formula	value (experimental) [A^3]
NaC (I41/acd): Conventional cell volume of the orthorhombic Immm polymorph of Na2C2, holding two Na2C2 (72.21 A^3 each); the same study's tetragonal I41/acd cell is 579.947 A^3 for eight Na2C2 (72.49 A^3 each), so Immm is about 0.4% smaller per formula unit	144.43
AsS (P21/c): Room-temperature volume of the cell (four As4S4 molecules) after realgar (P21/c) is converted to beta-As4S4 (C2/c), up from 798.3 A^3 in realgar from the same locality; a second beta crystal gave 802.4 A^3	803.4
LaGaO3 (R-3c): Volume of one LaO12 polyhedron (volume per formula unit less the GaO6 octahedron) in R-3c LaGaO3 at a hydrostatic pressure of 8.127 GPa (down from 48.024 A^3 at 2.356 GPa)	46.745
Sb2Se3 (Pnma): Volume of the seven-coordinate Sb(2)X7 polyhedron (X = S, Se) at the sulfur end of the Sb2Se3-Sb2S3 series; it shrinks steadily from 38.8 cubic angstroms at the selenium end as S replaces Se	34.1
PtO2 (P42/mnm): Unit-cell volume (two formula units) of PtO2 in the orthorhombic CaCl2-type phase (beta-PtO2, Pnnm), the distorted form of rutile (absolute value)	63.9
TaSe2 (P63/mmc, 40 K): Unit-cell volume (two formula units) of 2H-TaSe2 at 40 K under 15.3 GPa of hydrostatic pressure (down from 127.70 A^3 at 0.3 GPa, same temperature)	107.1
SiO2 (P3221): Unit-cell volume (three SiO2 units) of alpha-quartz under 9.89 GPa of hydrostatic compression; it shrinks from 112.968 A^3 at ambient pressure	95.871
AgC4N3 (Ima2, powder): Volume of the conventional Ima2 cell (4 formula units) under a hydrostatic pressure of 0.615 GPa, down from 504.33 A^3 at 0.118 GPa	489.77
CeO2 (Fm-3m, powder): Room-temperature volume of the cubic fluorite unit cell of CeO2 with 10% of the Ce replaced by Hf (Ce0.9Hf0.1O2); the cell shrinks to this from 158.2 A^3 in undoped CeO2	155.83
TaNO (P21/c, powder): Unit-cell volume reached at full replacement of Ta by Zr (x = 1, ZrO2) in the baddeleyite-type series ZrxTa1-xO1+xN1-x, where O replaces N for charge balance; the volume rises linearly with x from 127.8 Å^3 in undoped TaON (x = 0)	140.9
Sn (Im-3m, polycrystal, 295 K): Volume of the two-atom cubic cell of bcc Sn at 76 GPa and room temperature, from a Birch-Murnaghan fit referred to 76 GPa of data from 76 to 230 GPa	33.46